Yb2O3 (E_g = 4.9 eV) is a wide-gap material. E_g(Lu0.5Yb0.5VO4) = 3.66 eV. E_g(Yb2S3) = 2.38 eV. CdYb2S4 is a semiconductor with a band gap of about 2.5 eV. NaYbO2 (E_g = 4.5 eV) is a wide-gap material. What is the band gap of Yb? It has none, as it is a metal.